With a bandgap of 3.8 eV, Sr2Ni0.6Zn0.4TeO6 is a wide-gap material. What is the bandgap of Pt0.5Ni0.5? It has none, as it is a metal. NiF2 is an insulator with a bandgap of around 9.0 eV. Ni4Mo has a bandgap of 0 eV. It is a metal. ThNiAsN has no bandgap: it is a metal. NiSbS is metallic, so its bandgap is 0 eV. SrNi2P2 is a metal (Eg = 0 eV). ScNiSb's bandgap is around 0.38 eV. RbNi2Se2 is a metallic conductor, and has no bandgap. For Ni2SnU2, the bandgap is zero.